Table 7. Energy gap of some solids
Material	E_g (eV)
B2S3	3.7
Ag3SbS3	1.8
Nd2SO2	4.28
Ba5In4Te4S7	2.13
Cu3GdS3	1.62
K3Ta2S11	2.21